CuS2 is a metallic conductor, and has no band gap. For Cu0.11Li0.89GaO2, the band gap is approximately 3.0 eV. The accepted value for the band gap of Cu2MgSn3S8 is 1.65 eV. Nb0.78Ta0.22CuO3 possesses a band gap of approximately 1.97 eV. CsCuCe2S6 has a band gap of 2.0 eV. For CuPS3, the band gap is around 2.2 eV.